Band gap
- Ag2BaGeS4: 2.12 eV
- Cd4SiS6: 2.75 eV
- CdAlInS4: 3.2 eV
- GeS0.39Se0.61: 1.33 eV
- GaS0.37Se0.63: 2.24 eV
- LaS0.108Se0.892F: 2.23 eV
- SnS0.1Se0.9: 0.86 eV
- AgLa3GeS7: 2.5 eV
- BPS4: 3.3 eV
- PbSnS2: 1.05 eV